composition, source, value [emu/g]
"ZnO (P63mc, powder, 300 K): Saturation magnetization at 300 K of the weak ferromagnetic loop in ZnO with a nominal 6% of Zn replaced by Li (undoped ZnO is diamagnetic)", lab-measured, 0.002
"ZnO (P63mc, nanostructure, 300 K): Saturation magnetization at 300 K of ZnO nanoparticles with a nominal 2% Li per cation, more than half of it interstitial by XPS (the largest value among 2-10% Li)", lab-measured, 0.02936
"ZnO (P63mc, powder, 300 K): Saturation magnetization at 300 K of the weak ferromagnetic loop in ZnO with a nominal 4% of Zn replaced by Li (undoped ZnO is diamagnetic)", lab-measured, 0.008
"Fe (Im-3m, 4.2 K): Spontaneous (saturation) magnetic moment per gram of ferromagnetic bcc Fe, spins parallel, at 4.2 K", lab-measured, 222